- GaN (P63mc, film): hole mass (experimental) 1.4 m_e
- GaTe (C2/m): hole mass (experimental) 0.6 m_e
- Pb0.95Sn0.05Se (Fm-3m, transverse, 4.2 K): hole mass (experimental) 0.022 m_e
- EuMg2Bi2 (P-3m1): hole mass (experimental) 0.32 m_e
- Te (P3121, in the basal plane): hole mass (experimental) 0.11 m_e
- Te (P3221, in the basal plane): hole mass (experimental) 0.12 m_e
- EuZn2Sb2 (P-3m1, powder, 300 K): hole mass (experimental) 0.52 m_e
- SnSe (Pnma, orthorhombic layered (GeS type), along a, 100 K): hole mass (experimental) 0.8 m_e